Measured properties

LaSiAs3 (Pbca) was studied experimentally, and its unit cell equals a = 5.986 Å, b = 26.235 Å, c = 6.084 Å, 23.89 Å³ per atom.

As measured, SrBr2 (Pnma) is found to have a unit cell of a = 11.42 Å, b = 4.3 Å, c = 9.2 Å, 37.65 Å³ per atom.

TlAsF6 (R-3, powder) was studied experimentally, and its unit cell equals a = 7.55 Å.

Cs2SrV4O12 (P4/mmm) was studied experimentally, and its unit cell equals a = 7.918 Å, c = 5.578 Å, 18.41 Å³ per atom.

KFeO2 (Pbca, powder, 320 K) was studied experimentally, and its unit cell equals a = 5.6 Å, b = 11.26 Å, c = 15.941 Å.

As measured, CdCl2 (R-3m) is found to have a unit cell of a = 3.853 Å, c = 17.458 Å, 24.94 Å³ per atom.

FeAl2O4 (Fd-3m, polycrystal, 295 K) was studied experimentally, and its unit cell equals a = 8.132 Å.

As measured, Bi2Se3 (R-3m) is found to have a unit cell of a = 4.15 Å, c = 28.55 Å.

As measured, FeSb2 (Pnnm, powder) is found to have a unit cell of a = 5.833 Å, b = 6.538 Å, c = 3.197 Å.

As measured, LuFe2O4 (R-3m) is found to have a unit cell of a = 3.441 Å, c = 25.28 Å, 12.34 Å³ per atom.

As measured, Yb2Si2O7 (C2/m) is found to have a unit cell of 12.62 Å³ per atom.

As measured, CaSi2B2O8 (Pnma) is found to have a unit cell of a = 8.01 Å, b = 7.72 Å, c = 8.75 Å, 10.41 Å³ per atom.

As measured, Fe4Co3P6O24 (P-1) is found to have a unit cell of 11.00 Å³ per atom.

C17H22O5S (P1, 100 K) was studied experimentally, and its unit cell equals a = 7.61 Å, b = 8.278 Å, c = 8.347 Å.

As measured, Mn9Al2Si8H8O32 (P-1) is found to have a unit cell of 10.39 Å³ per atom.

H6C5N2O5 (C2/c, 100 K) was studied experimentally, and its unit cell equals 9.92 Å³ per atom.